| Material | Energy gap (eV) |
|---|---|
| YbB₆ | 0.3 |
| LiBO₂ | 7.56 |
| BTa₂ | 0 |
| CsBe₂BO₃F₂ | 8.23 |